What is the gap of Bi3Re3O11? It has none, as it is a metal. The valence and conduction bands of Re6Se8Cl2 are separated by around 1.58 eV. Re6S8Br2 is a semiconductor. Its gap is around 1.7 eV. Re7B3 is a metallic conductor, and has no gap. Mo2Re is a metal ($E_g$ = 0 eV). The gap of rhenium is 0 eV, as it is metallic.